Some typical values of the band gap are 1.61 eV for Cu2CdGeS1.6Se2.4, 5.4 eV for KSc(SeO3)2, 4.9 eV for RbSc(SeO3)2 and 0.6 eV for gold monoselenide.